Energy gap
- BeSe: 4.2 eV
- Cu2.07Zn1.06Ge0.86Si0.10Se4: 1.36 eV
- SrHgGeSe4: 2.42 eV
- CsZnYSe3: 2.41 eV